Measured properties

composition	zero-point shift of the gap (lab-measured) [meV]
ZnO (P63mc, from the gap's dependence on isotopic mass)	-164
SrTiO3 (Pm-3m, from extrapolating the gap's dependence on temperature)	-336
C (Fd-3m, from the gap's change with isotopic mass)	-338